The conduction band of Li2NiSn3S8 lies approximately 1.35 eV above its valence band.

Li0.6Ag0.4GaS2 is a wide-gap material. Its energy gap is 3.4 eV.

The accepted value for the energy gap of lithium aluminum nitride is 4.4 eV.

Li2SrTa2O7 has an energy gap of about 3.9 eV.